For LaCuOTe, Eg = 2.31 eV.

The valence and conduction bands of NaFe(WO4)2 are separated by 2.3 eV.

The band gap of RbPb2Nb3O10 is 2.6 eV.

Consider Bi3TiNbO9, which has a band gap of 3.1 eV.